The conduction band of Ga4B2O9 lies 4.46 eV above its valence band. B4.3C (Eg = 2.09 eV) is a semiconductor. NbB2 is a metal, with no band gap. B12Y is metallic, so its band gap is 0 eV.